- Mn2FeO4 (I41/amd, for Mn, 10 K): ordered moment (measured) 4.65 μB
- PrVO3 (P21/c, for Pr, 10 K): ordered moment (measured) 1.62 μB
- MnP (Pnma, for Mn): ordered moment (measured) 1.3 μB
- NdMn6Ge6 (P6/mmm, for Nd, 30 K): ordered moment (measured) 3.1 μB
- TbNiGe (Pnma, powder, for Tb, 1.5 K): ordered moment (measured) 9.1 μB
- CeIn3 (Pm-3m, for Ce): ordered moment (measured) 0.5 μB
- La2Co2Se2O3 (I4/mmm, at 10 K, by neutron diffraction, on a powder, for Co): ordered moment (measured) 3.5 μB
- U2Rh2Sn (P4/mbm, for U): ordered moment (measured) 0.53 μB
- MnCoGe (Pnma, powder, for Co, 1.2 K): ordered moment (measured) 0.63 μB
- Mn2PdPt (P4/mmm, for Mn, 296 K): ordered moment (measured) 4.09 μB
- MnNi0.15Cu0.85Sb (F-43m, for Mn, 1.5 K): ordered moment (measured) 3.75 μB
- NdCoO3 (Pnma, powder, for Nd, 0.25 K): ordered moment (measured) 1.4 μB
- Ru2FeSn (Fm-3m, powder, for Ru, 15 K): ordered moment (measured) 0.4 μB
- GdMnSi (P4/nmm, for Mn, 4.2 K): ordered moment (measured) 1.63 μB
- BaLa2MnS5 (I4/mcm, powder, for Mn, 7 K): ordered moment (measured) 4.21 μB
- Cr0.963V0.037 (Im-3m, for Cr, 5 K): ordered moment (measured) 0.017 μB